BiRhO3 is a semiconductor with a gap of around 1.3 eV. La4Re6O19 has no gap: it is a metal. For Ca2V2O7, the gap is 2.67 eV. NaBiO3 is characterized by a gap of 2.6 eV. LaRhO3 exhibits a gap of 1.6 eV. The gap of Ti4O7 is 0.25 eV.